As measured, K2ReH9 (P-62m) is found to have a unit cell of a = 9.599 Å, c = 5.549 Å, 12.30 Å³ per atom.
As measured, K5YCo2N12O24 (Pn-3) is found to have a unit cell of a = 10.34 Å, 12.56 Å³ per atom.
As measured, EuH3CSO7 (P43, 296 K) is found to have a unit cell of a = 6.911 Å, c = 11.604 Å, 10.66 Å³ per atom.
CsMgPH12O10 (F-43m, 295 K) was studied experimentally, and its unit cell equals a = 10.031 Å, 10.09 Å³ per atom.